Table 6. Band gap of some solids
Material	Eg (eV)
Sb₂Se₃	1.2
KHgSb	0.2
Pb₅Sb₄S₁₁	1.32
SbTeI	1.28